When NaYbSe2 (R-3m, roughly, to a P-3m1 structure, by x-ray diffraction, on a powder) is measured, the transition pressure is 11 GPa. When FeH2SO5 (C2/c, to a triclinic structure) is measured, the transition pressure is 6.15 GPa. When BaMoO4 (I41/a, roughly, to the fergusonite structure, by x-ray diffraction and Raman scattering, on a powder) is measured, the transition pressure is 5.8 GPa. Researchers measured CuGeO3 (Pmma, roughly, to a phase believed to be monoclinic, by Raman scattering, on a single crystal) and found that its transition pressure is 6 GPa. Researchers measured EuFe2As2 (I4/mmm, roughly, to a collapsed tetragonal phase, at room temperature, by synchrotron x-ray diffraction, on a powder) and found that its transition pressure is 8 GPa. Researchers measured HoVO4 (I41/amd, to the scheelite type, under quasi-hydrostatic pressure, at room temperature, by x-ray diffraction, on a powder) and found that its transition pressure is 8.2 GPa. Researchers measured MnS2 (Pa-3, to a monoclinic structure, as the spin state changes, at room temperature, by diffraction under pressure) and found that its transition pressure is 11.7 GPa. Researchers measured FePO4 (P3121, roughly, to an orthorhombic Cmcm structure and an amorphous phase, at room temperature, by x-ray diffraction, on a powder) and found that its transition pressure is 2.1 GPa. When ReO3 (Pm-3m, to a tetragonal P4/mbm structure, at room temperature, by x-ray and neutron diffraction) is measured, the transition pressure is 0.52 GPa. When Hg3Te2Br2 (I213, to a polar rhombohedral R3 structure, at room temperature, by x-ray diffraction, on a single crystal) is measured, the transition pressure is 17.5 GPa. Researchers measured PbZrO3 (Pbam, by x-ray diffraction and Raman spectroscopy, on a powder, to another orthorhombic phase) and found that its transition pressure is 2.3 GPa. Researchers measured SrCo2P2 (I4/mmm, roughly, to a collapsed tetragonal phase, at room temperature, by x-ray diffraction, on a single crystal) and found that its transition pressure is 10 GPa.